YSe is a metallic conductor, and has no band gap.

Pt₂Si₂Y is a metal, with no band gap.

The band gap of YAl₃(BO₃)₄ is 7.5 eV.

With a band gap of around 1.5 eV, YN is a semiconductor.

Another example is Y₃Sc₂Al₃O₁₂, with a band gap of approximately 6.0 eV.

Ba₂YInTe₅ is a semiconductor whose band gap is around 1.36 eV.